| Crystal | E_g (eV) |
|---|---|
| ZnO | 3.35 |
| ZnGa2GeN4 | 3.02 |